Values from experiment

[experimental] Co3BO5 (Pbam, the largest of four cobalt sites, at a low temperature, by neutron diffraction, for Co): ordered moment = 3.8 μB
[experimental] Hf(MnSn)6 (P6/mmm, at 2 K, by neutron diffraction, for Mn): ordered moment = 2.18 μB
[experimental] TbNi10Si2 (P4/nmm, powder, for Tb, 1.6 K): ordered moment = 8.97 μB
[experimental] LaVO3 (Pnma, distorted perovskite, for V): ordered moment = 1.3 μB
[experimental] CeSb (Fm-3m, roughly, for Ce): ordered moment = 2 μB
[experimental] HoCo2B2C (I4/mmm, for Ho): ordered moment = 7.2 μB
[experimental] Ba3TbRu2O9 (P63/mmc, at 2 K, by neutron diffraction, on a powder, for Tb): ordered moment = 6.84 μB
[experimental] CeRhIn5 (P4/mmm, at 1.5 K, by neutron diffraction, on a single crystal, for Ce): ordered moment = 0.54 μB
[experimental] FeNi3 (Pm-3m, for Fe): ordered moment = 2.75 μB
[experimental] Gd3BWO9 (P63, for Gd, in the basal plane, 0.4 K): ordered moment = 6.85 μB
[experimental] CeAuAl3 (I4mm, powder, tetragonal BaNiSn3-type, for Ce, 0.3 K): ordered moment = 1.05 μB
[experimental] TbMn6Sn6 (P6/mmm, for Tb): ordered moment = 8.6 μB
[experimental] ErCrO4 (I41/a, powder, for Er): ordered moment = 5.1 μB
[experimental] Fe2SiSe4 (Pnma, powder, olivine-type orthorhombic, for Fe, 80 K): ordered moment = 4.04 μB
[experimental] Li2Fe(SO4)2 (P21/c, powder, for Fe, 1.85 K): ordered moment = 3.23 μB
[experimental] YFe10Mo2 (I4/mmm, for Fe, 6 K): ordered moment = 1.6 μB
[experimental] MnSnTeO6 (P321, powder, chiral trigonal, MnSb2O6 type, for Mn, 3 K): ordered moment = 5.1 μB
[experimental] Sr2Cu(ClO)2 (I4/mmm, at a low temperature, by neutron scattering, for Cu): ordered moment = 0.34 μB
[experimental] YGaCo4 (P6/mmm, for Co, 2 K): ordered moment = 0.7 μB
[experimental] Ba2Cr3As2O2 (I4/mmm, powder, for Cr): ordered moment = 3.3 μB
[experimental] U0.75Np0.25O2 (Fm-3m, fluorite, for U): ordered moment = 2.2 μB
[experimental] KCuF3 (I4/mcm, for Cu): ordered moment = 0.49 μB
[experimental] U2Fe3Ge (P63/mmc, hexagonal ternary Laves phase with Kagome lattice, for U): ordered moment = 0.5 μB
[experimental] Sc3In (P63/mmc, for Sc): ordered moment = 0.045 μB
[experimental] MgMnO3 (R-3, powder, for Mn, 3 K): ordered moment = 2.527 μB
[experimental] BaNd2ZnO5 (I4/mcm, give or take 0.1, at 0.75 K, by neutron diffraction, on a powder, for Nd): ordered moment = 1.9 μB
[experimental] FeAu (Fm-3m, for Au): ordered moment = 0.2 μB
[experimental] Sr2DyRuO6 (P21/c, powder, monoclinic B-site ordered double perovskite, for Ru, 3.5 K): ordered moment = 1.94 μB
[experimental] TbCrO4 (I41/a, at 2 K, by neutron diffraction, on a powder, for Tb): ordered moment = 8.97 μB
[experimental] Cu4InMn (P63mc, at 22 K, by neutron diffraction, for Mn): ordered moment = 4.5 μB
[experimental] DyMnSi (Pnma, powder, for Dy, 2 K): ordered moment = 9.1 μB
[experimental] TlCrO3 (Pnma, at 1.5 K, by neutron diffraction, on a polycrystal, for Cr): ordered moment = 2.46 μB